AlPO4 is characterized by a gap of 8.1 eV. What is the gap of Zr4Rh2O? It has none, as it is a metal.